Table 2. Band gap of some solids
Material	$E_g$ (eV)
Al₂O₃ (sapphire)	9.0
YVO₃	1.7
LaTiO₃	0.2
ZrV₂O₇	2.05
BaTeH₂(OF₂)₂	5.9
Ca0.98Mg0.02TiO3	3.44
C₁₈H₁₄N₂O₂S₂	2.46
Yb₂O₃	4.9
CrNbO₄	2.39
SnO	0.7